Cs2SnCl2.68Br3.32 has a 3.55 eV bandgap. Cs2FeP2Se6 is a semiconductor with a bandgap of approximately 2.02 eV. For CsLi0.2W1.8O6, Eg = 3.5 eV. Take the bandgap of Cs3Sb0.48Bi1.52Cl9 to be 2.88 eV.